Cu6Si6O24H12
Band gap: 3.8 eV

Si
Band gap: 1.12 eV